Pb0.85Sn0.15Te is a narrow-gap material whose forbidden gap is around 0.11 eV.

What is the forbidden gap of CuSbPbS1.5Se1.5? It is around 1.06 eV.

Take the forbidden gap of PbGd2Te4 to be 0.46 eV.

Eg(PbSeO4) = 4.3 eV.